| Material | Eg (eV) |
|---|---|
| KC3 | 0 |
| KGd(WO4)2 | 4.3 |
| KAgTeS3 | 2.4 |
| KBa2SnS4Cl | 2.3 |
| KFeS2 | 0.35 |
| K2ZnTe2 | 3.0 |
| K2PtI6 | 1.36 |
| KMnCuTe2 | 0.95 |
| K2V3O8 | 0.5 |
| KBe2BO3F2 | 8.43 |